Forbidden gap
- iridium: 0 eV
- IrV2: 0 eV
- CeIrSi3: 0 eV
- Ir6In32S21: 1.48 eV